Band gap
- MnZnTe2: 2.0 eV
- manganese gallium selenide: 2.5 eV
- Li2MnO3: 2.17 eV
- Cs2MnP2Se6: 2.19 eV